Sr2GeSe4 possesses a band gap of about 2.0 eV. SrNb2V2O11 is a semiconductor whose band gap is around 2.01 eV.